The valence and conduction bands of Ca5In2Sb6 are separated by 0.64 eV. Calcium diantimonide is a metal, with no band gap. CaAu5 has a band gap of 0 eV. It is a metal. Going from CaFeSeO (Pnma) to Ca2.5Sr0.5Ti2O7, the band gap rises from 1.83 eV to 3.9 eV. The band gap of Ca2SnS4 is 2.32 eV.